Table 6. Gap of some solids
Material	Eg (eV)
Na4MgGe2Se6	2.53
Na8Mn2(Ge2Se6)2	1.95
NaBi3O4Cl2	3.04
Na2MoO4	4.57
NaSb	0.82
Na0.75Cu0.25In5S8	1.85